MoWS4 is a semiconductor with a band gap of around 1.4 eV.

MoC has no band gap: it is a metal.

Mo6S3Br6 is a semiconductor whose band gap is 1.64 eV.

Pb0.4Ca0.3Sr0.3MoO4 exhibits a band gap of 3.4 eV.

MoB has a band gap of 0 eV. It is a metal.

What is the band gap of MoSe2? It is 1.1 eV.

How wide is the band gap in MgMoO4? It's 4.97 eV.

It takes around 4.84 eV to lift an electron across the band gap of Rb3Na(MoO4)2.

The band gap of BiMnVO5 is 1.8 eV.

For Mn3Sn, the band gap is zero.